Gap
- Zn5In2S8: 2.84 eV
- Na2In2GeS6: 3.17 eV